EuAu₅ is a metal, with no bandgap. Europium dihydride has a 1.85 eV bandgap. Take the bandgap of KEuSiS₄ to be 1.72 eV. MgEr₂S₄ has a 2.38 eV bandgap.